LiGa0.55In0.45Te2's band gap is about 1.84 eV. How wide is the band gap in LiNb0.94Ta0.06O3? It's 3.87 eV. LiAg₃(RuO₃)₂ possesses a band gap of approximately 0.1 eV. Lithium bismuthate's band gap is 1.63 eV. Lithium gallium sulfide has a 4.15 eV band gap. Consider lithium indium sulfide (LiInS₂), which has a band gap of approximately 3.57 eV.